The valence and conduction bands of Ba₂ScSbO₆ are separated by around 4.2 eV. The forbidden gap of Ga0.917In0.083As0.079Sb0.921 (0.62 eV) is narrower than that of RbHgSbSe₃ (1.75 eV). PdSb is a metal (Eg = 0 eV).